Sm2O3 (Eg = 5.0 eV) is a wide-gap material. What is the forbidden gap of Ti0.99Sn0.01O2? It is around 3.32 eV. Ca3Fe2Cl2O5 has a 2.08 eV forbidden gap. PbHg3Ti4O12 is characterized by a forbidden gap of about 2.12 eV.